For NaCu5S3, the gap is approximately 0.49 eV. Ni3Sn2S2 has no gap: it is a metal.